ScV0.4P0.6O4 possesses a band gap of 3.61 eV.

Eg(Cd3PCl3) = 2.7 eV.

Rb6(PS5)(P2S10) is a semiconductor. Its band gap is around 2.3 eV.

GaP0.8As0.2 (Eg = 2.2 eV) is a semiconductor.

LaNiPO is a metal (Eg = 0 eV).

The valence and conduction bands of RhP2 are separated by 1.0 eV.

The conduction band of CuP2 lies approximately 1.55 eV above its valence band.

The conduction band of LiMgP lies 2.43 eV above its valence band.

It takes 2.0 eV to lift an electron across the band gap of OsS2.

OsNb has no band gap: it is a metal.